CsPb2Br5
Bandgap: 3.4 eV

Cs2TiI6
Bandgap: 1.02 eV

Cs2PdBr6
Bandgap: 1.6 eV

Cs3(Sb0.43Bi0.57)2Br9
Bandgap: 2.11 eV

CsBiC4
Bandgap: 0 eV

Cs2O
Bandgap: 2.0 eV